Task: give the experimental result for Yb2Sn (P63/mmc).
Answer: unit cell a = 5.371 Å, c = 7.063 Å, 29.41 Å³ per atom

Q: What unit cell has been measured for MgH30C2S2O18 (R-3)?
A: a = 9.271 Å, c = 21.13 Å, 9.89 Å³ per atom.

Task: give the experimental result for CoH18C4N8Cl4O4 (P21/c, 293 K).
Answer: unit cell 10.38 Å³ per atom

Task: give the experimental result for C3O5N5F (P21/c, 150 K).
Answer: unit cell 12.67 Å³ per atom

Q: What unit cell has been measured for CoC4N20H12Cl2 (P4nc, 153 K)?
A: a = 9.739 Å, c = 8.414 Å, 10.23 Å³ per atom.

Task: give the experimental result for FeS2 (Pa-3).
Answer: unit cell a = 5.416 Å, 13.24 Å³ per atom

Q: What unit cell has been measured for YCo5 (P6/mmm)?
A: a = 4.942 Å, c = 3.976 Å, 14.02 Å³ per atom.

Task: give the experimental result for VIr3 (Pm-3m).
Answer: unit cell a = 3.81 Å, 13.83 Å³ per atom